Measured properties

[experimental] AgIn5Se8 (P-42m, tetragonal P-42m, 293 K): unit cell = a = 5.773 Å, c = 11.584 Å
[experimental] NaSmSe2O7 (P21/c): unit cell = 13.85 Å³ per atom
[experimental] Sc6Si7Ni16 (Fm-3m, powder): unit cell = a = 11.444 Å
[experimental] C3H5NBr (P21/c, 100 K): unit cell = 11.11 Å³ per atom
[experimental] Fe2.08Si0.92O4 (Fd-3m): unit cell = a = 8.256 Å
[experimental] Ba2Br2O (Ibam): unit cell = b = 12.978 Å, c = 6.574 Å
[experimental] H4C3SN2 (Pbca, 100 K): unit cell = a = 5.817 Å, b = 15.3 Å, c = 9.555 Å, 10.63 Å³ per atom
[experimental] PrMg (Pm-3m): unit cell = a = 3.885 Å, 29.32 Å³ per atom
[experimental] C15H15N3O2 (P-1, 120 K): unit cell = 9.46 Å³ per atom
[experimental] Cs2NaTiCl6 (Fm-3m, powder): unit cell = a = 10.394 Å
[experimental] CaZrO3 (Pnma): unit cell = a = 5.761 Å, b = 8.021 Å, c = 5.594 Å
[experimental] Zn0.98Na0.02O (P63mc, film): unit cell = a = 3.24 Å, c = 5.19 Å
[experimental] MnBi (P63/mmc): unit cell = a = 4.288 Å, c = 6.115 Å
[experimental] BaNa2 (P63/mmc): unit cell = a = 7.393 Å, c = 11.999 Å
[experimental] Ni0.6Fe0.4Al2O4 (Fd-3m): unit cell = a = 8.088 Å
[experimental] C9H6N2OS2 (P-1, 293 K): unit cell = 11.80 Å³ per atom
[experimental] YNi (Pnma): unit cell = a = 7.12 Å
[experimental] C6H14O5 (C2): unit cell = a = 10.675 Å, b = 7.35 Å, c = 5.197 Å
[experimental] Tb2H16S3O20 (C2/c, 293 K): unit cell = 9.84 Å³ per atom
[experimental] In2O3 (R-3c, nanostructure): unit cell = a = 5.49 Å, c = 14.51 Å
[experimental] GaN0.9983O0.0017 (P63mc): unit cell = c = 5.185 Å
[experimental] KCdGeAs2 (P-1, 173 K): unit cell = a = 8.004 Å, b = 8.402 Å, c = 8.703 Å
[experimental] KLi3GeO4 (P-1): unit cell = 11.56 Å³ per atom
[experimental] ZrC0.71O0.29 (Fm-3m): unit cell = a = 4.683 Å
[experimental] Mg4Ta2O9 (P-3c1): unit cell = a = 5.163 Å, c = 14.035 Å
[experimental] AlH10C4Cl3O (P21/c, 100 K): unit cell = 12.76 Å³ per atom
[experimental] C5H10O3N2 (P212121, 50 K): unit cell = a = 7.459 Å, b = 9.493 Å, c = 9.725 Å, 8.61 Å³ per atom
[experimental] MoAs2 (C2/m): unit cell = a = 9.064 Å, b = 3.295 Å, c = 7.715 Å
[experimental] NaNiAsO4 (R-3): unit cell = a = 4.955 Å, c = 26.47 Å
[experimental] VSbO4 (P42/mnm): unit cell = c = 3.06 Å
[experimental] NdFeO3 (Pnma, polycrystal, 295 K): unit cell = b = 7.751 Å
[experimental] NbP (I41md): unit cell = a = 3.331 Å, c = 11.365 Å